{"formula": "SrWO4 (I41/a, give or take 0.9, at room temperature, by x-ray diffraction under pressure, on a powder)", "source": "measured", "pressure derivative of the bulk modulus": 5.2}
{"formula": "PrMnO3 (Pnma, at room temperature, by x-ray diffraction under pressure, on a powder)", "source": "measured", "pressure derivative of the bulk modulus": 4.5}
{"formula": "FeGe (P213, at 295 K, by x-ray diffraction under pressure, on a powder)", "source": "measured", "pressure derivative of the bulk modulus": 4.7}
{"formula": "MgSiO3 (Pnma, at room temperature, from the equation of state)", "source": "measured", "pressure derivative of the bulk modulus": 3.7}